By experiment, one obtains for Co2NbAl (Fm-3m) a unit cell of a = 5.935 Å.

By experiment, one obtains for Na3YCl6 (P21/c, 293 K) a unit cell of 25.23 Å³ per atom.